What is the bandgap of Fe₃Th₇? It has none, as it is a metal. PdTh₂ has a bandgap of 0 eV. It is a metal. Th has a bandgap of 0 eV. It is a metal. The valence and conduction bands of ThTeO are separated by 1.45 eV. The accepted value for the bandgap of Ba₂ThS₆ is 2.46 eV. ThTl₃ is a metallic conductor, and has no bandgap.